Reported measurements

NaI (Fm-3m, at 80 K) | experimental | exciton binding 0.24 eV
ScCuO2 (R-3m, the top of a reported range from 0.3 eV) | experimental | exciton binding 0.38 eV
GaP (F-43m, a mean over the split ground state, by wavelength-modulated absorption, on a pure sample) | experimental | exciton binding 0.0205 eV
P (Cmce, at 12 K, by infrared magneto-reflection, on a single crystal) | experimental | exciton binding 0.0097 eV
ZnSe (F-43m) | experimental | exciton binding 0.02 eV